Measured properties

InAs (F-43m): Linear hydrostatic pressure coefficient dEg/dP of the direct band gap of bulk zinc-blende InAs (positive: the gap widens under compression) | measured | value 114 meV/GPa
ScCuO2 (R-3m, film): Pressure coefficient dE/dP of the excitonic absorption peak at the direct gap of delafossite CuScO2, below the transition at 13 GPa; negative means the peak moves to lower energy under compression | measured | value -5.5 meV/GPa